- Co0.96Ta3S6 (P6322, for Co, 3 K): ordered moment (experimental) 1.27 μB